| Compound | Band gap (eV) |
|---|---|
| strontium tantalum oxynitride (SrTaO₂N) | 2.1 |
| lanthanum dititanate | 3.8 |
| RbZn₂BBr₂O₃ | 5.79 |
| PrMnO₃ | 1.0 |
| Bi₅O₇I | 2.59 |
| Ga1.8In0.2O3 | 4.36 |